For NaInSnS4, the forbidden gap is about 2.4 eV.

PtSn has a forbidden gap of 0 eV. It is a metal.

How wide is the forbidden gap in Cu2BaSnSe3S? It's approximately 1.55 eV.

The forbidden gap of BaSn3 is 0 eV, as it is metallic.

RhSn2 has a forbidden gap of 0 eV. It is a metal.

What is the forbidden gap of PdSn2? It has none, as it is a metal.

For Ag3Sn, the forbidden gap is zero.

$E_g$(SnO2) = 3.6 eV.

Sn3PO4F3 possesses a forbidden gap of approximately 4.31 eV.

What is the forbidden gap of CsSnI2Br? It is around 1.4 eV.